Trimanganese silicide (Mn3Si) is metallic, so its band gap is 0 eV. E_g(MnZnTe2) = 2.0 eV. Take the band gap of EuMn2P2 to be about 0.68 eV. Copper manganese antimonide (MnCuSb) is a metallic conductor, and has no band gap.